Na2B8O13 (P21/c) was studied experimentally, and its unit cell equals 10.70 Å³ per atom. K2BeF4 (Pnma) was studied experimentally, and its unit cell equals a = 7.29 Å, b = 5.63 Å, c = 9.83 Å, 14.41 Å³ per atom. Ga2Te3 (F-43m) was studied experimentally, and its unit cell equals a = 5.898 Å. As measured, Tm5Pd2In4 (Pbam, polycrystal, 295 K) is found to have a unit cell of a = 7.925 Å, b = 17.929 Å. FeGeO3 (C2/c) was studied experimentally, and its unit cell equals 11.41 Å³ per atom. As measured, C18H12CoN2S2 (P21/c, 165 K) is found to have a unit cell of 10.03 Å³ per atom. As measured, Al2ZnO4 (Fd-3m, powder) is found to have a unit cell of a = 8.061 Å. FeNi4 (Fm-3m) was studied experimentally, and its unit cell equals a = 3.54 Å. Ba2NiWO6 (Fm-3m, powder) was studied experimentally, and its unit cell equals a = 8.06 Å. As measured, Mg3NF3 (Pm-3m) is found to have a unit cell of a = 4.216 Å, 10.71 Å³ per atom. As measured, Mo8Ga41 (R-3, powder, V8Ga41 type, hexagonal setting, 300 K) is found to have a unit cell of a = 14.045 Å, c = 15.053 Å. As measured, NbSe2 (P63/mmc) is found to have a unit cell of a = 3.446 Å, c = 12.554 Å. Na2Ge4O9 (P-3c1, 295 K) was studied experimentally, and its unit cell equals a = 11.322 Å, c = 9.695 Å, 11.96 Å³ per atom. SmCuSn (P63mc) was studied experimentally, and its unit cell equals a = 4.551 Å. As measured, NbCl4F (P-1) is found to have a unit cell of 26.99 Å³ per atom. Nb2Bi2PbO9 (Cmc21) was studied experimentally, and its unit cell equals a = 25.511 Å, b = 5.487 Å, c = 5.504 Å, 13.76 Å³ per atom.